Reported measurements

By experiment, one obtains for NdFe2Al10 (Cmcm, orthorhombic YbFe2Al10 type, for Nd, 1.7 K) an ordered moment of 1.95 μB. By experiment, one obtains for KMnF4 (P21/c, powder, for Mn, 1.5 K) an ordered moment of 2.83 μB. By experiment, one obtains for MgMn6Sn6 (P6/mmm, for Mn, 5 K) an ordered moment of 2.29 μB. By experiment, one obtains for CrN (Pnma, orthorhombic antiferromagnetic, for Cr) an ordered moment of 2.36 μB. By experiment, one obtains for Ba2FeWO6 (I4/m, powder, for Fe, 10 K) an ordered moment of 3.49 μB. By experiment, one obtains for HoSb (Fm-3m, at a low temperature, by neutron diffraction, for Ho) an ordered moment of 9.3 μB. Measurements on RbNiCl3 (P63/mmc, at a low temperature, by neutron scattering, for Ni) yield an ordered moment of 1.3 μB. Measurements on MgMn6Ge6 (P6/mmm, powder, for Mn, 1.4 K) yield an ordered moment of 2.02 μB.